BaTeO3 (P21/m) is known to have a band gap of 3.7 eV. What is the band gap of PbTe0.6Se0.35S0.05? It is around 0.31 eV. The valence and conduction bands of Cd0.9482Zn0.0518Te are separated by 1.54 eV. For AgIn5Te8 (alloy), Eg = 0.99 eV. Going from Cd0.277Hg0.723Te to dithallium tritelluride (Tl2Te3), the band gap rises from 0.2 eV to 0.7 eV.